Measured properties

Experiments find that LuPO4 (I41/amd, as the absorption less the Stokes shift) has a Eu2+ emission energy of 2.9 eV.